Measured properties

formula, source, elastic constant C11 [GPa]
Ga2O3 (C2/m), experimental, 220.2
"C (Fd-3m, diamond)", experimental, 1075